The valence and conduction bands of Cs2Sn0.5Ti0.5Br6 are separated by 1.82 eV. TiAl3 is a metallic conductor, and has no forbidden gap. What is the forbidden gap of TiOsP? It has none, as it is a metal. Co0.3333TiS2 is a metal, with no forbidden gap.